Table 1. Band gap of some solids
Material	Eg (eV)
BTa₂	0
CsTaGeS₅	1.99
PbTa₄O₁₁	3.8
Ta₃Pb	0